Some typical values of the energy gap are 0 eV for CeRuSi3, 1.3 eV for barium silicide (BaSi2), 5.88 eV for SrSi2O2N2, 0 eV for NbReSi, 0 eV for LaPt2Si2 and 1.17 eV for Ba0.42Sr0.58Si2.